The conduction band of BaZn(TeO3)Cl2 lies 4.48 eV above its valence band. With a bandgap of approximately 4.32 eV, zinc cyanamide is a wide-gap material. CsZnErSe3 is a semiconductor whose bandgap is approximately 2.63 eV. E_g(MgYb2S4) = 2.5 eV.